AgFeSe2 is a narrow-gap material with a band gap of 0.23 eV. With a band gap of around 2.21 eV, gadolinium orthoferrite (GdFeO3) is a semiconductor. CrFeAs is a metallic conductor, and has no band gap. Iron monoboride is a metal, with no band gap.